What is the bandgap of CsCa₂Nb₃O₁₀? It is 3.65 eV.

What is the bandgap of Nb₃S₄? It has none, as it is a metal.

AlNb₂ is a metal (Eg = 0 eV).

The bandgap of Nb₃In is 0 eV, as it is metallic.

The accepted value for the bandgap of Sr₂CrNbO₆ is 2.36 eV.

The valence and conduction bands of CrNbO₄ are separated by about 2.39 eV.